Measured properties

composition & method & thermal conductivity [W/(m K)] \\
\hline
Pb0.7Sn0.3Te0.5Se0.5 (Fm-3m, subtracted, 295 K) & experiment & 0.52 \\